Cs2Tl2Cl6 is a semiconductor. Its energy gap is about 2.5 eV.

TlNi2S2 is metallic, so its energy gap is 0 eV.

The energy gap in Tl2Hg3S4 amounts to around 2.05 eV.

The energy gap of Tl2Mn2O7 (1.6 eV) is narrower than that of Tl4SiSe4 (1.7 eV).

The energy gap is 2.8 eV in TlI, against 1.08 eV in Tl2Sn(AsSe3)2.

The valence and conduction bands of TlErP2Se6 are separated by about 2.13 eV.

Take the energy gap of TlBiS2 to be 0.4 eV.

Another example is Tl2Ge2Se5, with an energy gap of around 2.0 eV.